Reported measurements

compound & method & value [1e-5 kbar^-1] \\
\hline
Si2N2O (Cmc21, powder, (Cmc21 setting, along b): Average linear compressibility along the b axis (Cmc21 setting), -(1/b)(db/dP), for pressures up to 23 kbar; positive means the axis shortens under pressure & experiment & 34 \\
Si2N2O (Cmc21, powder, along a): Average linear compressibility along the a axis (the long axis of Cmc21), -(1/a)(da/dP), for pressures up to 23 kbar; positive means the axis shortens under pressure & experiment & 21 \\